When PrRu4As12 (Im-3, by specific heat, on a polycrystal) is measured, the superconducting temperature is 2.33 K.